Experiments find that Ga2O3 (R-3c, from a fit to a strongly broadened absorption onset, by optical absorption and ellipsometry) has an exciton binding of 0.11 eV. Experiment gives PbI2 (P-3m1, roughly, at about 4 K, from the exciton series) an exciton binding of 0.055 eV. Experiments find that LaCuSO (P4/nmm, roughly, by optical spectroscopy, on an epitaxial film) has an exciton binding of 0.05 eV. Experiment gives TiO2 (I41/amd, for the direct exciton, relative to the direct gap, at 20 K, by photoemission and ellipsometry, on an n-doped single crystal) an exciton binding of 0.18 eV.